Holmia's band gap is 5.3 eV. For Ho₃GaS₆, the band gap is 3.03 eV.